ZnTa2O6
Bandgap: 4.36 eV

LaMg0.6667Ta0.3333O3
Bandgap: 4.6 eV

PbTa4O11
Bandgap: 3.8 eV

TaV2
Bandgap: 0 eV

Rb6Ta4S25
Bandgap: 2.35 eV

TaAl
Bandgap: 0 eV

CsTaN2
Bandgap: 2.2 eV

Sr2Ta2O7
Bandgap: 4.6 eV

TaTe2
Bandgap: 0 eV

PbTaSe2
Bandgap: 0 eV